{"formula": "VNbTaTi (Im-3m)", "source": "measured", "unit cell": "a = 3.234 Å"}
{"formula": "PbS (Fm-3m)", "source": "measured", "unit cell": "a = 5.931 Å"}
{"formula": "PbS (Fm-3m, powder, face-centred cubic rock salt (galena))", "source": "measured", "unit cell": "a = 5.936 Å"}
{"formula": "C16H24Cl4CuN2 (C2, 293 K)", "source": "measured", "unit cell": "11.25 Å³ per atom"}